Reported measurements

Measurements on GaAsO4 (P3121, by Brillouin spectroscopy, on a single crystal) yield an elastic constant C11 of 59.3 GPa.

Measurements on V3Ge (Pm-3n, 300 K) yield an elastic constant C11 of 296.6 GPa.

Measurements on NbN (Fm-3m, 295 K) yield an elastic constant C11 of 608 GPa.

By experiment, one obtains for Nb0.91Mo0.09 (Im-3m, 4.2 K) an elastic constant C11 of 260.3 GPa.

By experiment, one obtains for Fe1.025Ni0.975 (Fm-3m) an elastic constant C11 of 212 GPa.

By experiment, one obtains for Ni3Al (Pm-3m, cubic L12) an elastic constant C11 of 224.3 GPa.

Measurements on Cd (P63/mmc, 300 K) yield an elastic constant C11 of 114.5 GPa.

Measurements on Ca3Al2(SiO4)3 (Ia-3d, 295 K) yield an elastic constant C11 of 322 GPa.

Measurements on CdSe (P63mc, 300 K) yield an elastic constant C11 of 74.9 GPa.

By experiment, one obtains for ZnTe (F-43m) an elastic constant C11 of 73.7 GPa.

Measurements on BeO (P63mc, 300 K) yield an elastic constant C11 of 460.6 GPa.

Measurements on Nb0.75Mo0.25 (Im-3m, 298 K) yield an elastic constant C11 of 284.3 GPa.

Measurements on RbBr (Fm-3m, 4.2 K) yield an elastic constant C11 of 38.63 GPa.

Measurements on Zr (P63/mmc) yield an elastic constant C11 of 143.4 GPa.

Measurements on BP (F-43m, film) yield an elastic constant C11 of 315 GPa.

Measurements on ZnCu (Pm-3m, 0 K) yield an elastic constant C11 of 140 GPa.

Measurements on Ru (P63/mmc, 295 K) yield an elastic constant C11 of 564 GPa.

Measurements on Fe0.661Ni0.339 (Fm-3m) yield an elastic constant C11 of 140 GPa.

Measurements on AgBr (Fm-3m, 195 K) yield an elastic constant C11 of 63.13 GPa.

Measurements on Fe0.21Ni0.79 (Fm-3m) yield an elastic constant C11 of 241 GPa.

Measurements on Ge (Fd-3m) yield an elastic constant C11 of 128.5 GPa.

By experiment, one obtains for ReB2 (P63/mmc, hexagonal ReB2 type, 295 K) an elastic constant C11 of 674 GPa.

Measurements on CaMg(CO3)2 (R-3) yield an elastic constant C11 of 205 GPa.

By experiment, one obtains for SnSe (Pnma, 300 K) an elastic constant C11 of 82.5 GPa.